Laboratory data

As measured, SrSi1.94Ge0.06 (P4132, subtracted, 295 K) is found to have a thermal conductivity of 4.28 W/(m K).
CsPb2Br5 (I4/mcm, 295 K) was studied experimentally, and its thermal conductivity equals 0.32 W/(m K).